Rb3Cu8S6 has no band gap: it is a metal. The accepted value for the band gap of CuIn2Se3.5 is approximately 1.22 eV.